The energy gap is 0.24 eV for Pb0.97Sn0.03Se, 2.53 eV for TlPb2Br3I2, 3.5 eV for PbSnF4, 5.2 eV for PbClF, 2.41 eV for Pb2VO2(SeO3)2Cl and 3.8 eV for PbTa4O11.